Triniobium octabromide is a narrow-gap material whose bandgap is 0.37 eV.

The bandgap in calcium niobium oxynitride amounts to about 2.0 eV.

The valence and conduction bands of SrNb₂V₂O₁₁ are separated by about 2.01 eV.

The valence and conduction bands of Cu3NbS3.2Se0.8 are separated by 2.43 eV.

The bandgap of Nb₃B₂ is 0 eV, as it is metallic.

With a bandgap of 2.75 eV, Bi₂GaNbO₇ is a semiconductor.

Nb₃Si is a metallic conductor, and has no bandgap.

Ba0.5Sr0.5Nb2O6 is characterized by a bandgap of 3.4 eV.

NbSn₂ is a metallic conductor, and has no bandgap.

Strontium metaniobate (SrNb₂O₆) has a 4.18 eV bandgap.